Values from experiment

formula & method & value [at.% Fe] \\
\hline
Nb3Al (Pm-3n, polycrystal, 1873 K): Solubility limit of Fe in A15 Nb3Al at 1873 K, as a percentage of all atoms (in equilibrium with bcc Nb and Nb2Al; the saturated phase has about 77.8 at.% Nb and 20.3 at.% Al; the Fe site was not determined) & experiment & 1.9 \\